How wide is the band gap in LiZnPS4? It's 3.38 eV. What is the band gap of Zn(IO3)2? It is 3.9 eV. ZnSb2O6 is a wide-gap material whose band gap is 3.38 eV. Take the band gap of Zn2NF to be around 2.8 eV. The conduction band of Sr(ZnN)2 lies 1.6 eV above its valence band. For Zn3Ta2O8, $E_g$ = 4.5 eV. The band gap of Ru2UZn20 is 0 eV, as it is metallic. ZnGa6Pb5S15 has a 2.32 eV band gap. ZnCaOS has a 3.7 eV band gap. What is the band gap of MgZn2? It has none, as it is a metal.